Table 9. Band-gap energy of some solids
Material	$E_g$ (eV)
Co2MnGa	0
Ba2Mn2Sb2O	0.59
PdMn	0
Mn0.55Zn0.45GeN2	2.6